SrAlSi is metallic, so its gap is 0 eV. E_g(BaAlBO3F2) = 7.52 eV. Li3AlP2 is known to have a gap of 2.75 eV. For Al0.2Ga0.8Sb, the gap is 0.94 eV.